The valence and conduction bands of CuGa0.3Al0.7O2 are separated by 2.1 eV. For SrAl12O19, E_g = 7.6 eV. Nb3Al2N is a metal, with no band gap. E_g(AlAs) = 2.16 eV.